Reported measurements

When Cd2As3I (Cc) is measured, the unit cell is 26.35 Å³ per atom.
Researchers measured K2ZnCl4 (Pnma) and found that its unit cell is a = 9.046 Å, b = 6.882 Å, c = 12.579 Å, 27.97 Å³ per atom.